Zn2NCl is a wide-gap material with a band gap of 3.21 eV.

It takes around 1.8 eV to lift an electron across the band gap of Hf3N4.

The accepted value for the band gap of Ca3N2 is approximately 1.55 eV.

The conduction band of CaSnN2 lies 2.3 eV above its valence band.

SrMg3SiN4 has a 3.9 eV band gap.

Consider ZnGeGaN3, which has a band gap of around 3.03 eV.